Measured properties

[experimental] SmMgSn (I4/mmm, powder): unit cell = a = 4.434 Å, c = 16.036 Å
[experimental] C4O4N2SBr2 (C2/c, 296 K): unit cell = 17.30 Å³ per atom
[experimental] AsS (P21/c, 293 K): unit cell = 25.09 Å³ per atom
[experimental] TbRh3B (Pm-3m, powder, cubic perovskite): unit cell = a = 4.174 Å
[experimental] P4S9 (P21/c): unit cell = b = 12.637 Å, c = 13.166 Å
[experimental] TlPO3 (P21/c, powder): unit cell = b = 4.263 Å
[experimental] CeCoGeH (P4/nmm): unit cell = a = 4.04 Å, c = 7.735 Å
[experimental] GdRh3C0.5B0.5 (Pm-3m, 300 K): unit cell = a = 4.157 Å
[experimental] C5H3ClNO2 (P-1, 250 K): unit cell = 12.24 Å³ per atom
[experimental] C22H8S6 (P-1, 298 K): unit cell = a = 3.894 Å, b = 14.334 Å, c = 16.551 Å
[experimental] CsMo3I7 (P-31c): unit cell = a = 10.804 Å, c = 16.258 Å, 37.35 Å³ per atom
[experimental] Pr4Ga2O9 (P21/c, 295 K): unit cell = 15.62 Å³ per atom
[experimental] NaAu2 (Fd-3m): unit cell = a = 7.79 Å, 19.70 Å³ per atom
[experimental] Cu4Si2NiS7 (C2, powder): unit cell = a = 11.544 Å, b = 5.319 Å, c = 8.164 Å
[experimental] AgF2 (Pbca): unit cell = a = 5.073 Å, b = 5.529 Å, c = 5.813 Å, 13.59 Å³ per atom
[experimental] Mn2InSbO6 (R3): unit cell = a = 5.38 Å, c = 14.21 Å